| Material | Band gap (eV) |
|---|---|
| Cs₂TiAg₂S₄ | 2.44 |
| barium monosulfide | 3.8 |
| Pb₁₀Ag₃Sb₁₁S₂₈ | 1.39 |
| iridium disulfide | 0.9 |
| Ho₃GaS₆ | 3.03 |
| KEuGeS₄ | 1.71 |
| La₃GaS₅O | 2.3 |
| strontium thiogallate (SrGa₂S₄) | 4.4 |
| In2FeS3.6Se0.4 | 1.33 |
| strontium sulphide | 4.1 |